The band gap of Tl2Sn(AsS3)2 is about 1.68 eV. For As2O3, the band gap is approximately 4.0 eV. MoAs2 is a metal, with no band gap. As3Pd5 is metallic, so its band gap is 0 eV.